{"formula": "TiCo3 (Pm-3m, 1223 K): Solubility limit of Nb in L1_2 TiCo3 at 950 °C: up to about 5.7 at.% Nb (of all atoms) dissolves in the phase at equilibrium. This is a phase boundary, not a measured enthalpy", "source": "experimental", "value [at.% Nb]": 5.7}